CsBi₂ has no band gap: it is a metal. The valence and conduction bands of RbBiS₂ are separated by about 1.36 eV.